How wide is the gap in CsIn0.33W1.67O6? It's about 3.5 eV.

Another example is InGaZnO4, with a gap of 3.5 eV.

Pd2ZrIn is a metal ($E_g$ = 0 eV).

U2Pt2In is metallic, so its gap is 0 eV.